| Crystal | $E_g$ (eV) |
|---|---|
| Mg(ScS2)2 | 3.0 |
| SrFBiS2 | 1.07 |
| Pb7S2Br10 | 2.0 |
| HoMo6S8 | 0 |